The energy gap is 0 eV for UBi₂, 3.6 eV for BiOF, 2.0 eV for BiOBr0.875I0.125 and 1.86 eV for Bi₂ClIO₂.